How wide is the gap in SrSi2O2N2? It's 5.88 eV.

For SrCdSnSe4, the gap is 1.54 eV.

The accepted value for the gap of Sr2ScO3CuS is 3.17 eV.

SrFe4Sb12 is a metallic conductor, and has no gap.